| Compound | Eg (eV) |
|---|---|
| Hg4Na | 0 |
| NaYbS2 | 2.7 |
| NaEr(MoO4)2 | 3.69 |
| Na2SnO3 | 4.2 |
| Na2ZnGe2Se6 | 2.36 |
| NaTaO3 | 4.0 |
| NaBiMoWO8 | 3.24 |
| Na2MoO4 | 4.57 |
| NaSbTe2 | 0.47 |
| Na2IrO3 | 0.42 |